Another example is CsPbBr₂Cl, with a band gap of 2.57 eV. It takes 2.5 eV to lift an electron across the band gap of Cs₂Tl₂Cl₆. Rb₂SnBr₃Cl₃ possesses a band gap of 3.14 eV. Table salt is an insulator with a band gap of around 8.7 eV. Consider CuSe₂Cl, which has a band gap of about 1.45 eV. $E_g$(iron(III) oxychloride (FeOCl)) = 1.9 eV.